Experimental results

formula, source, value [Al mole fraction]
AlSb (F-43m): Al fraction x in AlxGa1-xSb below which the lowest band gap is direct (the indirect gap of AlSb turns direct once about 75% of the Al is replaced by Ga), experimental, 0.25